molybdenum diselenide (MoSe2)
Bandgap: 1.1 eV

hafnium triselenide (HfSe3)
Bandgap: 1.02 eV

CsSmGeSe4
Bandgap: 2.2 eV

aluminium selenide (Al2Se3)
Bandgap: 3.1 eV